| Compound | $E_g$ (eV) |
|---|---|
| Ce₂SiS₅ | 2.34 |
| Ce₃Sb₄Au₃ | 0.07 |